Experimental results

Cu(BO2)2 (I-42d, at 800 nm, 293 K) by measurement -> birefringence 0.0031